For Pb2.2Sn0.8O4, $E_g$ = 2.5 eV.

Consider ScNb(PbO₃)₂, which has an energy gap of around 3.2 eV.